Table 9. Band-gap energy of some solids
Material	$E_g$ (eV)
cesium tin trichloride (CsSnCl₃)	2.8
ZnFe₄CoO₈	1.31
PdCoO₂	0
Hf₃Co(CuS₄)₂	0.22
CeCo₉Si₄	0
La(CoB)₂	0
cobalt antimony sulfide	0.69
YbGa₅Co	0
CoSn₃	0
FeCo	0